The band gap of LiGa2Rh is 0 eV, as it is metallic. HfRh is metallic, so its band gap is 0 eV. RhTeCl has a band gap of 0.7 eV. ReSi is a metal, with no band gap. The band gap of Hf5Re24 is 0 eV, as it is metallic. What is the band gap of Ta2Re3? It has none, as it is a metal. Re3B is a metallic conductor, and has no band gap. E_g(ReSi2) = 0.13 eV. For HfRe2, the band gap is zero. The band gap in RbPbCO3F amounts to 4.1 eV.